Laboratory data

By experiment, one obtains for TiO2 (P42/mnm, 298 K) a formation enthalpy of -943.9 kJ/mol.

By experiment, one obtains for BaPuO3 (Pnma, a second-law value, by Knudsen-cell mass spectrometry) a formation enthalpy of -1661 kJ/mol.